compound & method & band gap [eV] \\
\hline
SrCuO2 (Cmcm, polarized absorption, 300 K) & experiment & 1.42 \\
FeSb2 (Pnnm, ceramic, electrical resistivity) & experiment & 0.02 \\